La7Ni3
Band gap: 0 eV

La3Tl
Band gap: 0 eV

La2NiO4
Band gap: 4.0 eV

LaRh3B
Band gap: 0 eV

La2TiZnO6
Band gap: 3.9 eV

La3Ni2B2N3
Band gap: 0 eV

La3LuSe6
Band gap: 1.26 eV

CdLa2O2Se2
Band gap: 3.3 eV

Ir2La
Band gap: 0 eV

LaMg2
Band gap: 0 eV